Consider Cs4PbBr6, which has a band gap of 3.9 eV. It takes 2.7 eV to lift an electron across the band gap of Na6Pb3(PS4)4.